Values from experiment

compound, source, unit cell
Ti3AlCN (P63/mmc), experimental, "a = 3.04 Å, c = 18.39 Å"
"Lu0.8Nd0.2Ba2Cu4O8 (Cmmm, orthorhombic Ammm, Y124-type, Ammm setting)", experimental, "a = 3.83 Å, b = 3.88 Å, c = 27.2 Å"
"Sr2ZnO2Cu2Se2 (I4/mmm, powder)", experimental, "a = 4.07 Å, c = 18.38 Å"
"C14H22CuN4 (P-1, 173 K)", experimental, "a = 7.92 Å, b = 8.89 Å, c = 10.77 Å"
"MgH8C3N2O6 (P212121, 292 K)", experimental, "a = 7.43 Å, b = 7.89 Å, c = 13.78 Å, 10.1 Å³ per atom"
"NaCoH4SO6F (P21/m, 298 K)", experimental, 9.9 Å³ per atom
ZrTiO4 (Pbcn), experimental, "a = 4.81 Å, b = 5.48 Å, c = 5.03 Å"
"H2C4S2N3 (P-1, 323 K)", experimental, 13.1 Å³ per atom
"K2PdC2 (P-3m1, powder, 4 K)", experimental, a = 5.08 Å
"C6H4O2NI (P21, 213 K)", experimental, 12.9 Å³ per atom
As (R-3m), experimental, "a = 3.76 Å, c = 10.54 Å, 21.5 Å³ per atom"
YInAu2 (Fm-3m), experimental, "a = 6.89 Å, 20.5 Å³ per atom"
"FeH4C4O6 (R-3, 298 K)", experimental, "a = 11.44 Å, c = 14.5 Å, 12.2 Å³ per atom"
"LiFeW2O8 (C2/c, powder, monoclinic wolframite-type double tungstate, 30 K)", experimental, "a = 9.27 Å, b = 11.4 Å, c = 4.89 Å"
U4As6Ru7 (Im-3m), experimental, "a = 8.3 Å, 16.8 Å³ per atom"
BaNd2MnS5 (I4/mcm), experimental, "a = 7.86 Å, c = 13.78 Å, 23.6 Å³ per atom"